| Material | Eg (eV) |
|---|---|
| Zn₂NBr | 3.28 |
| Zn₂In₂S₅ | 2.62 |
| ZnCd₂Se₃ | 1.99 |
| ZnIn₂Se₄ | 1.82 |